ZnS0.7O0.3
Forbidden gap: 3.1 eV

zinc gallium telluride (ZnGa₂Te₄)
Forbidden gap: 1.35 eV

CsZnErSe₃
Forbidden gap: 2.63 eV

Be0.6Zn0.4O
Forbidden gap: 5.01 eV

zinc tin antimonide
Forbidden gap: 0.4 eV

Zn0.51Ga0.49N0.49O0.51
Forbidden gap: 2.65 eV